compound	unit cell (lab-measured)
AlAgO2 (P63/mmc)	a = 2.9 Å, c = 12.22 Å, 11.1 Å³ per atom
BaNa2V2CoO8 (P-3m1, 293 K)	a = 5.55 Å, c = 7.07 Å, 13.5 Å³ per atom
Li0.95Mn0.025TaO3 (R3c, 298 K)	a = 5.16 Å, c = 13.76 Å
Hf3N4 (I-43d)	a = 6.7 Å, 10.7 Å³ per atom
Co2B (I4/mcm, powder)	a = 5.01 Å, c = 4.22 Å
Lu2O2Se (P-3m1, 100 K)	c = 6.67 Å
S (C2/c, 163 K)	a = 12.53 Å, b = 10.28 Å
RbAg7S4 (P4/n)	a = 11 Å, c = 8.51 Å, 21.5 Å³ per atom
NdTeBrO3 (P4/nmm, 293 K)	a = 4.07 Å, c = 26.92 Å, 18.5 Å³ per atom
Nd2CuO4 (I4/mmm, tetragonal T' structure)	a = 3.94 Å, c = 12.17 Å
AgZn2InTe4 (F-43m)	a = 6.25 Å
DyWClO4 (C2/m)	b = 7.26 Å